LaMgNi4 has no band gap: it is a metal.

The accepted value for the band gap of CsNiCl3 is 3.51 eV.

LaNiSi has no band gap: it is a metal.

For NiF2, the band gap is about 9.0 eV.